Researchers measured RbOs2O6 (Fd-3m, 2 K) and found that its unit cell is a = 10.108 Å, 14.34 Å³ per atom.
Researchers measured U2Ir2In (P4/mbm) and found that its unit cell is a = 7.596 Å.